For CePt, the band gap is zero. CeMg₂Cu₉ is metallic, so its band gap is 0 eV. CeRhSi₃ is metallic, so its band gap is 0 eV. For CeIn₃, the band gap is zero.